formula & method & value [meV/K] \\
\hline
HfSe2 (P-3m1): temperature coefficient of the band gap, 140-300 K & experiment & -0.32 \\
HfS0.4Se1.6 (P-3m1): temperature coefficient of the band gap, 140-300 K & experiment & -0.43 \\
Pb0.934Sr0.066Se (Fm-3m): temperature coefficient of the band gap, dEg/dT & experiment & 0.2542 \\
HfS1.2Se0.8 (P-3m1): temperature coefficient of the band gap, 140-300 K & experiment & -0.5 \\